Consider CaSnO3, which has a bandgap of around 4.4 eV.

What is the bandgap of CaRbFe4As4? It has none, as it is a metal.